ZrS
Band gap: 0 eV

Fe0.17ZrSe2
Band gap: 0.43 eV

Li₂ZrTeO₆
Band gap: 4.06 eV

GaZr₂
Band gap: 0 eV

GeIrZr
Band gap: 0 eV

BaHf0.64Zr0.36S3
Band gap: 1.96 eV